BaNb₂P₂O₁₁ (E_g = 3.55 eV) is a wide-gap material.

The accepted value for the bandgap of BaSF is 2.7 eV.

Ba1.812H2.618Br exhibits a bandgap of 3.1 eV.

E_g(Ba1.764H2.529I) = 3.1 eV.